Band gap
- Cu3SbSe4: 0.31 eV
- FeNiSb6: 0.16 eV
- CoSb3: 0.23 eV
- OsSbS: 1.2 eV
- Ga0.6In0.4Sb: 0.4 eV
- SbTaO4: 3.7 eV
- SrPd2Sb2: 0 eV
- CeSbSe2O: 0.6 eV
- Al0.4Ga0.6Sb: 1.16 eV
- Pb9Sb8S21: 1.5 eV